Ba5In4Bi5 is metallic, so its band gap is 0 eV. Bi3In5 is a metal ($E_g$ = 0 eV).